The band gap is 0.34 eV for Tl4PbSe3 and 2.55 eV for PbBiO2Cl.